NaIn₅S₈
Band-gap energy: 2.4 eV

Na₂SnO₃
Band-gap energy: 4.2 eV

NaK₃Sn₃Se₈
Band-gap energy: 2.2 eV

NaSbTe₂
Band-gap energy: 0.47 eV

NaCu₅S₃
Band-gap energy: 0.49 eV

NaBr
Band-gap energy: 7.5 eV